It takes about 2.66 eV to lift an electron across the energy gap of K₂Ag₂SnS₄.

KZrCuSe₃ is characterized by an energy gap of 0.9 eV.

KPb₂Br₅ has an energy gap of 4.12 eV.

Take the energy gap of KCuLa₂S₆ to be around 2.4 eV.

K₄Ce₂Ta₁₀O₃₀ is a semiconductor whose energy gap is around 2.3 eV.

KAgTeS₃ is characterized by an energy gap of approximately 2.4 eV.